Measured properties

By experiment, one obtains for Ni0.558Fe0.442 (Fm-3m, 2 K) a saturation moment per atom of 1.7 μB.
Measurements on TiCo2Sn (Fm-3m) yield a saturation moment per atom of 0.53 μB.
Measurements on GdMn2Ge2 (I4/mmm, tetragonal ThCr2Si2-type, 5 K) yield a saturation moment per atom of 0.62 μB.
By experiment, one obtains for Fe0.25Pd0.75 (Fm-3m) a saturation moment per atom of 1 μB.
By experiment, one obtains for DyMn5CrSn6 (P6/mmm, 4.2 K) a saturation moment per atom of 0.11 μB.
Measurements on La0.74Sr0.26MnO3 (R-3c, film, 20 nm, perovskite, 5 K) yield a saturation moment per atom of 0.6 μB.
Measurements on Fe0.6Ni0.4 (Fm-3m) yield a saturation moment per atom of 1.8 μB.
By experiment, one obtains for Mn2CoAl (F-43m, polycrystal, 5 K) a saturation moment per atom of 0.52 μB.
By experiment, one obtains for EuCd2As2 (P-3m1, trigonal layered, 4 K) a saturation moment per atom of 1.4 μB.
Measurements on Co2MnSi (Fm-3m, L2_1 full Heusler, 4 K) yield a saturation moment per atom of 1.3 μB.
By experiment, one obtains for EuCd2Sb2 (P-3m1, trigonal layered, CaAl2Si2 type, 1.8 K) a saturation moment per atom of 1.4 μB.
Measurements on CoFeMnSn (F-43m) yield a saturation moment per atom of 1 μB.